Measured properties

Measurements on MnRuP (P-62m, powder, hexagonal Fe2P-type, 300 K) yield a bulk modulus of 158 GPa.

Measurements on Cd(CN)2 (Pn-3m, powder, cubic phase I, cyanide orientationally disordered, 250 K) yield a bulk modulus of 13.4 GPa.